| Material | Eg (eV) |
|---|---|
| nickel difluoride (NiF2) | 9.0 |
| Ce7Ni3 | 0 |
| Ni3Sn2S2 | 0 |
| PrNi5 | 0 |
| HoNiSb | 0.15 |
| MgNi3C | 0 |